CrBr3 (R-3, powder): Slope dTc/dP of the ferromagnetic Curie temperature with quasi-hydrostatic, not uniaxial, pressure over 0-2.8 GPa (Tc = 36 K at ambient pressure); negative means compression lowers Tc by measurement -> value -4.1 K/GPa
BaTiO3 (R3m): Initial rate at which hydrostatic pressure, up to 3 GPa, lowers the temperature of the rhombohedral-orthorhombic ferroelectric transition of BaTiO3, measured on heating (positive means the transition temperature falls) by measurement -> value 13.5 K/GPa
NbSe2 (P63/mmc): Slope dTc/dP of the superconducting transition temperature of 2H-NbSe2 under hydrostatic pressure below 5 GPa; positive means Tc rises with pressure by measurement -> value 0.25 K/GPa
B6P (R-3m, polycrystal): Slope of the congruent melting temperature with pressure, dTm/dP (positive: melting point rises under compression), linear fit up to 26 GPa; uncertainty 6 K/GPa by measurement -> value 23 K/GPa
Ba2MnZn2(AsO)2 (I4/mmm, polycrystal): Pressure slope of the resistivity's activation energy T0 (in kelvin, 1070 K at ambient pressure) of semiconducting Ba2MnZn2As2O2, compressed in a piston-cylinder cell up to 2 GPa (not biaxial strain); negative means the activation energy falls under compression. It is a transport activation energy, not an optical band gap by measurement -> value -106 K/GPa
MnTe2 (Pa-3, powder): Slope of the antiferromagnetic Néel temperature of MnTe2 with hydrostatic pressure (not biaxial strain), linear fit over 0-8 GPa; positive means that compression raises the Néel temperature by measurement -> value 12 K/GPa
Ca(MnP)2 (P-3m1): Slope dTN/dp_c of the first-order antiferromagnetic Neel temperature (69.5 K) of CaMn2P2 per GPa of uniaxial compressive stress along c, [0001], in the zero-stress limit. Negative means that compression along c lowers TN and tension raises it. Obtained by the Clausius-Clapeyron relation from the measured jumps in c-axis length and entropy at TN, with no stress applied by measurement -> value -2.13 K/GPa
Li2IrO3 (C2/m): Slope of the Néel temperature (incommensurate spiral antiferromagnetic order, 15 K at ambient pressure) with hydrostatic, not uniaxial, pressure up to about 1.7 GPa; positive means compression raises it by measurement -> value 1.5 K/GPa
Mn3Ge (P63/mmc): Magnitude of the initial slope of the Neel temperature (370 K, triangular antiferromagnetic order) with hydrostatic pressure, obtained indirectly by the Ehrenfest relation from the bulk-modulus and heat-capacity jumps measured at ambient pressure; the relation doesn't fix the sign (uncertainty 3 K/GPa) by measurement -> value 39 K/GPa
TiCoO3 (R-3): Rise of the antiferromagnetic Néel temperature (37 K) per GPa of hydrostatic pressure, dTN/dp, in the zero-pressure limit; positive means compression raises TN. Obtained from measured thermal expansion and specific heat through the Ehrenfest relation, not under applied pressure by measurement -> value 2.7 K/GPa
MgB2 (P6/mmm, powder): Slope dTc/dP of the superconducting transition temperature under hydrostatic helium pressure up to 0.7 GPa (negative means Tc falls, from about 39.1 K at ambient pressure) by measurement -> value -1.11 K/GPa
CrSBr (Pmmn, powder): Slope of the Neel temperature (A-type antiferromagnetic order, 135 K at ambient pressure) with hydrostatic pressure, dTN/dP, linear up to 1.39 GPa; negative means TN falls on compression by measurement -> value -12.6 K/GPa